Another example is NbAgSe2O7, with a gap of about 3.12 eV.

Zr0.25Nb0.75 is a metal (E_g = 0 eV).